Experimental results

[measured] Cu (Fm-3m): Mean temperature coefficient of Young's modulus, (1/E)dE/dT over 0-40 C, of a Ni-rich Cu-Ni alloy with 29.85% Cu, balance Ni (weight or atomic basis not stated in the abstract). Positive means stiffening on warming. This is the maximum over the Cu-Ni composition range; the coefficient is otherwise negative: value = 2.1 10^-5 per K